Going from SbTeI to InI3 (P21/c), the band gap rises from 1.28 eV to 2.71 eV.

How wide is the band gap in RbPb2Br4I? It's 2.94 eV.

RbMoO3(IO3) is characterized by a band gap of approximately 3.1 eV.